HfNiSn
Band gap: 0.49 eV

CsSn0.66Ge0.34Br3
Band gap: 1.9 eV

TiSnO3
Band gap: 1.82 eV

BaHgSnS4
Band gap: 2.77 eV